Ba2GaSe4 is characterized by a gap of 1.63 eV.

Gallium(II) selenide (GaSe) (Eg = 2.05 eV) is a semiconductor.